For YRuO3, $E_g$ = 0.07 eV.

CoGeY has no energy gap: it is a metal.

Yttrium diboride is a metallic conductor, and has no energy gap.

The energy gap of YOs4P12 is 0 eV, as it is metallic.